With a band gap of 2.42 eV, SrHgGeSe4 is a semiconductor. For Ga0.90In0.10Se, the band gap is 1.92 eV.